The forbidden gap of Cs2HfCl6 is approximately 5.6 eV. Li2HfTeO6 exhibits a forbidden gap of 3.98 eV. HfS0.8Se1.2 is a semiconductor whose forbidden gap is around 1.54 eV. HfRh3 has no forbidden gap: it is a metal. HfS0.51Se1.49 (Eg = 1.35 eV) is a semiconductor. What is the forbidden gap of HfOs2? It has none, as it is a metal.